Band gap
- Ag2In2SiSe6: 1.68 eV
- Na3CuSnSe4: 2.07 eV
- LaSe: 0 eV
- DyMo6Se8: 0 eV
- Pb2P2Se6: 1.88 eV
- Cs2SnP2Se6: 2.06 eV